Table 9. Bandgap of some solids
Material	E_g (eV)
Zn0.9Mn0.1Ga2Se4	2.34
Na2Ga2SiS6	3.93
GaAs0.2Sb0.8	0.68
Co2FeGa	0
Ga0.8In1.2Se3	2.19
Ga0.6In1.4Se3	2.09